Another example is MnSb2Se4, with a gap of approximately 0.31 eV.

YSeBO2 is a wide-gap material. Its gap is about 3.45 eV.

Cu2.95SbSe4 possesses a gap of around 0.29 eV.

The gap of cupric selenite is 3.9 eV.